The band gap of hafnium monoboride is 0 eV, as it is metallic. E_g(boron monoarsenide (BAs)) = 1.82 eV. Ca3B6Rh8 is a metal (E_g = 0 eV). The accepted value for the band gap of cesium auride (CsAu) is 2.5 eV. How wide is the band gap in Tl2Au4S3? It's approximately 1.63 eV. AuTeI is known to have a band gap of about 0.9 eV.